Ga₂O₃ (β) is a wide-gap material with a band gap of around 4.85 eV.

CaLa₄Ti₄O₁₅ possesses a band gap of about 3.79 eV.

MgTi₂(PO₅)₂ possesses a band gap of 3.37 eV.

Li₂W₂O₇ is a wide-gap material with a band gap of 4.03 eV.

Bi₂Mo₂O₉ is a wide-gap material whose band gap is 3.1 eV.

The accepted value for the band gap of PrMnO₃ is around 1.0 eV.